Laboratory data

| formula | value [pm], experimental |
|---|---|
| RuN2 (Pnnm): Lattice constant b (Pnnm) at a pressure of 28 GPa, down from 488.8 pm at ambient pressure | 478.3 |
| LaEuI4 (C2/c): Mean Sr-I bond length (eightfold coordination) when all the Eu of EuLaI4 is replaced by Sr, in isotypic SrLaI4; longer than the mean Eu-I bond of 341.7 pm in EuLaI4 | 344.2 |